Laboratory data

formula & method & unit cell \\
\hline
Al3Fe2Si3 (P21/c, 294 K) & experiment & 13.52 Å³ per atom \\
TeH3CCl3 (P21/c) & experiment & 18.84 Å³ per atom \\
C30H36Br2N2O4 (P-1, 153 K) & experiment & a = 4.681 Å, b = 8.334 Å, c = 18.206 Å \\
C10H6NO (P-1) & experiment & 9.65 Å³ per atom \\
GdPd2P2 (I4/mmm, powder, ThCr2Si2-type tetragonal, 300 K) & experiment & a = 4.08 Å, c = 9.86 Å \\
Hg (I4/mmm, 77 K) & experiment & a = 3.995 Å, c = 2.825 Å \\
Na2Si2S5 (Cmcm) & experiment & a = 12.681 Å, b = 12.72 Å, c = 10.346 Å, 23.18 Å³ per atom \\
H2C4SCl2O2 (C2/c, 296 K) & experiment & 15.96 Å³ per atom \\
CdSb2O6 (P-31m, powder) & experiment & a = 5.24 Å, c = 4.796 Å \\
Sr4PtO6 (R-3c) & experiment & a = 9.748 Å, c = 11.879 Å, 14.81 Å³ per atom \\
MgTiN2 (Fm-3m) & experiment & a = 4.273 Å \\
CdH8C6I2N4 (C2/c, 296 K) & experiment & 14.04 Å³ per atom \\
Zr2Fe (I4/mcm, powder) & experiment & a = 6.369 Å, c = 5.591 Å \\
La0.479Y0.521 (R-3m, 9-layer polytype) & experiment & a = 3.699 Å, c = 26.7 Å \\
Nb12O29 (C2/m) & experiment & 13.96 Å³ per atom \\
Li4Ca3Si2N6 (C2/m, 295 K) & experiment & a = 5.787 Å \\
H3C2S2 (P21/c, 293 K) & experiment & 13.47 Å³ per atom \\
CaTiSiO5 (C2/c) & experiment & 11.49 Å³ per atom \\
CaCo(GeO3)2 (C2/c, powder, 1.4 K) & experiment & a = 10.148 Å, b = 8.952 Å, c = 5.427 Å \\
CeInAu2 (Fm-3m) & experiment & a = 7.09 Å, 22.28 Å³ per atom \\
VC0.88 (Fm-3m) & experiment & a = 4.165 Å \\
ThPb3 (Pm-3m) & experiment & a = 4.855 Å, 28.61 Å³ per atom \\
Eu3As2S8 (R-3c, 293 K) & experiment & a = 9.254 Å, c = 27.698 Å, 26.34 Å³ per atom \\
Rb2Ni3S4 (Fmmm, powder) & experiment & a = 5.875 Å, b = 9.926 Å, c = 13.649 Å \\